Table 1. Forbidden gap of some solids
Material	Eg (eV)
TlErP2Se6	2.13
Tb4O4Se3	1.38
SbSeBr	1.84
RhSeCl	1.4